[lab-measured] TiSe2 (P-3m1, 110 K): Fractional height z of Se above the Ti plane (site 2d, Ti at z = 0) in 1T-TiSe2 under 3.12 GPa of hydrostatic pressure at 110 K, up from 0.25514 at 0 GPa and 300 K: value = 0.2671 fraction of c
[lab-measured] Nb2AsC (P63/mmc, powder, 293 K): Fractional z coordinate of Nb (height above the carbon plane, in units of c) with 20% of the As replaced by P; it is 0.09483 in unsubstituted Nb2AsC: value = 0.09548 fraction of c